| Material | Band gap (eV) |
|---|---|
| CePdIn | 0 |
| InPb | 0 |
| In | 0 |
| In0.75Tl0.25 | 0 |
| UIn3 | 0 |
| SmInO3 | 4.12 |
| Bi3In5 | 0 |
| Al1.04In0.96P2 | 2.3 |
| Ga0.2In0.8Sb | 0.23 |
| SrIn2O4 | 3.6 |